Laboratory data

Task: give the experimental result for YSb (Fm-3m).
Answer: unit cell a = 6.165 Å, 29.28 Å³ per atom

Task: give the experimental result for Ba6NaNdSi4O16 (Pmc21).
Answer: unit cell a = 5.737 Å, b = 7.396 Å, c = 19.874 Å, 15.06 Å³ per atom

Task: give the experimental result for Fe0.625Co0.375Ga3 (P42/mnm).
Answer: unit cell a = 6.258 Å, c = 6.506 Å

Q: What unit cell has been measured for KYb2F7 (P2)?
A: 15.93 Å³ per atom.

Q: What unit cell has been measured for Mo0.91W0.09Te2 (P63/mmc, 2H)?
A: a = 3.519 Å, c = 13.973 Å.

Q: What unit cell has been measured for K6Fe24CuS26Cl (Pm-3m)?
A: a = 10.385 Å, 19.31 Å³ per atom.

Q: What unit cell has been measured for C27H20OSe2 (P-1, 298.2 K)?
A: a = 10.93 Å, b = 13.673 Å, c = 8.052 Å.

Q: What unit cell has been measured for C34H44 (P-1, 223.2 K)?
A: a = 5.392 Å, b = 8.66 Å, c = 15.19 Å.

Q: What unit cell has been measured for Ba9Au2O12 (Pnma)?
A: a = 7.133 Å, b = 17.165 Å, c = 14.093 Å, 18.76 Å³ per atom.

Task: give the experimental result for Fe1.4071Ti0.5929O3 (R-3).
Answer: unit cell a = 5.069 Å, c = 13.915 Å

Task: give the experimental result for C4H4BN5 (I41/a, 293 K).
Answer: unit cell a = 7.132 Å, c = 14.745 Å, 13.39 Å³ per atom

Task: give the experimental result for ThHg2 (P63/mmc).
Answer: unit cell a = 4.822 Å, c = 7.438 Å, 24.96 Å³ per atom